Ti0.95Sb0.05O2
Band gap: 3.1 eV

LiNiO₂
Band gap: 0.4 eV

SrNb₂O₆
Band gap: 4.18 eV

Ba₂Ca(BO₂)₆
Band gap: 6.97 eV

La3Ga5.5Nb0.5O14
Band gap: 3.95 eV

Sn₃O₄
Band gap: 2.9 eV

C₁₈H₁₄N₂O₂S₂
Band gap: 2.46 eV

Ta₂O₅
Band gap: 4.0 eV

LaZnAsO
Band gap: 1.5 eV

Ba₂CoWO₆
Band gap: 2.46 eV